By experiment, one obtains for SnO1.946N0.054 (P42/mnm, nanostructure, UV-vis diffuse reflectance) a band gap of 3.1 eV.
By experiment, one obtains for Ag2GeS3 (Cmc21, optical absorption edge) a band gap of 2.0 eV.